| Compound | Band gap (eV) |
|---|---|
| Cu3PS3Se | 2.06 |
| K2BaP2S6 | 4.1 |